Values from experiment

formula & method & value [cm-1] \\
\hline
MgB2 (P6/mmm, polycrystal): Room-temperature Raman frequency of the broad E2g boron bond-stretching band in MgB1.8C0.2 (10% of B replaced by C); it hardens to this from 620 cm-1 in undoped MgB2 & experiment & 775 \\
YVO4 (I41/amd): Raman V-O stretching frequency of YVO4 in the pressure-formed scheelite type (I41/a), down from 891 cm-1 in the zircon type (I41/amd) & experiment & 828 \\
PbBrF (P4/nmm): Room-temperature frequency of the fluorine-only B1g Raman mode of PbFBr with nominally 75% of Br replaced by I; it lies between the 221 cm-1 of pure PbFBr and the 206 cm-1 of PbFI & experiment & 211.5 \\
InAgO2 (R-3m, 3-layer polytype, powder): Frequency of the Eg Raman mode with all In replaced by Ga (x = 1, delafossite AgGaO2), up from 342 cm-1 in AgInO2; only the two end members were measured & experiment & 378 \\